BiSI exhibits a bandgap of approximately 1.63 eV. InCuSeS is known to have a bandgap of about 1.2 eV.